Reported measurements

compound	unit cell (measured)
ScIrGa (P63/mcm)	c = 8.185 Å
UCrS3 (Pnma)	a = 7.163 Å, b = 8.851 Å, c = 6.095 Å, 19.32 Å³ per atom